Another example is Ca0.999Eu0.001MgSi2O6, with a bandgap of 7.9 eV.

For Ca₂NiOsO₆, Eg = 0.33 eV.

Ca₂Os₂O₇ has a bandgap of around 0.24 eV.

What is the bandgap of calcium ruthenium trioxide (CaRuO₃)? It has none, as it is a metal.